The gap is 0.33 eV for PbTe0.5Se0.35S0.15, 0.6 eV for Te₂Br, 1.35 eV for ZnGa₂Te₄ and 0.16 eV for Pb0.93Sn0.07Te.